| Material | Gap (eV) |
|---|---|
| Cd0.277Hg0.723Te | 0.2 |
| SrHgGeSe4 | 2.42 |
| K2Hg3Sn2S8 | 2.4 |
| HgI2 (tetragonal) | 2.13 |
| Cd2Hg2Br2S2 | 2.41 |
| Tl2Hg3Se4 | 1.57 |